Table 1. Band gap of some solids
Material	E_g (eV)
Pb3.0SBr1.2I2.8	2.26
Cu2SiS3	2.56
Cs2Hg6S7	1.63
RbCu2VS4	1.45